Lu0.5Tb0.5VO4's band gap is approximately 3.0 eV.

What is the band gap of Ir4Lu5Si10? It has none, as it is a metal.